What is the forbidden gap of yttrium bismuthide (YBi)? It has none, as it is a metal.

LaBiSSeO has a forbidden gap of approximately 0.5 eV.

For BiYWO₆, E_g = 2.71 eV.

What is the forbidden gap of BiRu? It has none, as it is a metal.

Caesium bismuth telluride is known to have a forbidden gap of 0.1 eV.

Ba₅In₄Bi₅ is metallic, so its forbidden gap is 0 eV.

The valence and conduction bands of sodium bismuthate(V) (NaBiO₃) are separated by 2.6 eV.

BiLa is a metallic conductor, and has no forbidden gap.

Take the forbidden gap of cesium bismuthide to be 0.5 eV.

The forbidden gap of AgBi₂ is 0 eV, as it is metallic.